Li₂BaGeS₄
Band gap: 3.66 eV

Ba3In2O5Cu2S1.5Se0.5
Band gap: 1.65 eV

Ag1.5Cu1.5PS4
Band gap: 2.37 eV

gadolinium(III) sulfide (Gd₂S₃)
Band gap: 2.55 eV

calcium thioaluminate
Band gap: 4.63 eV

RuS1.90
Band gap: 1.25 eV

Cu₂HgGeS₄
Band gap: 1.6 eV

CdEr₂S₄
Band gap: 1.8 eV

Hf₂Se₃S
Band gap: 1.35 eV

ZnPS₃
Band gap: 3.4 eV